| Compound | Forbidden gap (eV) |
|---|---|
| Cs1.96K0.04AgBiBr6 | 1.75 |
| AgMnO₂ | 1.43 |